| Material | Band gap (eV) |
|---|---|
| Y₃Ni | 0 |
| YbCuGe | 0 |
| Yb₂O₃ | 4.9 |
| NaYbSe₂ | 1.9 |
| YbCu₂Si₂ | 0 |
| CdYb₂S₄ | 2.5 |
| NaYbS₂ | 2.7 |
| YbNi₂ | 0 |
| YbFe₄P₁₂ | 0 |
| YbS | 1.0 |